Measured properties

Q: What elastic constant C12 has been measured for MgAl2O4 (Fd-3m, 295 K)?
A: 157 GPa.

Task: give the experimental result for Mg2Ge (Fm-3m).
Answer: elastic constant C12 23 GPa

Q: What elastic constant C12 has been measured for C6H6 (Pbca, 250 K)?
A: 4.01 GPa.

Q: What elastic constant C12 has been measured for SrTiO3 (Pm-3m, cubic perovskite)?
A: 104 GPa.